Table 7. Band-gap energy of some solids
Material	E_g (eV)
Rb2Au2Cd2S4	2.81
Au0.5Pt0.5	0
Ti3Au	0
EuAu5	0